## CdTe (F-43m, film): Slope of the CdTe-like LO phonon frequency with Mn fraction x in Cd1-xMnxTe, for x from 0 to 0.63 (negative: the mode softens as Mn is added)
Experimental results
value: -20 cm-1 per unit x